CsPbBr2.7Cl0.3 exhibits a band gap of around 2.36 eV. It takes 1.44 eV to lift an electron across the band gap of CuPb13Sb7S24. It takes 2.72 eV to lift an electron across the band gap of CsPbBr0.9Cl2.1. Ag5Pb2O6 is metallic, so its band gap is 0 eV. PbTa4O11 is characterized by a band gap of approximately 3.8 eV. PbBi0.4Sb1.6Te4 is characterized by a band gap of 0.16 eV.